Bandgap
- TiGe2: 0 eV
- Ge(SeO3)2: 5.27 eV
- BaCdGeSe4: 1.77 eV
- Cr2GeC: 0 eV
- SrCdGeSe4: 1.9 eV
- Co2GeO4: 3.16 eV
- UCu2Ge2: 0 eV
- CsTaGeS5: 1.99 eV
- LiPd2Ge: 0 eV
- SrGe2O3S2: 3.73 eV